Some typical values of the band gap are 1.0 eV for VS4, 0 eV for V3Ni, 2.0 eV for Cu3V2O8, 3.68 eV for Zn3Pb3TeV2O14, 0 eV for V8C7 and 1.8 eV for BiMnVO5.